Band gap
- Sn(IO₃)₄: 3.96 eV
- RbIO₃: 4.0 eV